Some typical values of the band gap are 1.21 eV for CuIn3Se5, 2.0 eV for K2EuSiSe5, 2.95 eV for Sr2ScO3CuSe and 2.9 eV for Sr3Sc2Cu2Se2O5.